strontium metaniobate
Band gap: 4.18 eV

Sr₂Sb₂Se₃O₂
Band gap: 1.72 eV